Table 9. Band gap of some solids
Material	E_g (eV)
silver metagermanate (Ag2GeO3)	1.8
Cu2.07Zn1.06Ge0.86Si0.10Se4	1.36
TaIrGe	1.64
Cr2Ge2Te6	0.6
CsSmGeSe4	2.2
CuLa3GeSe7	2.0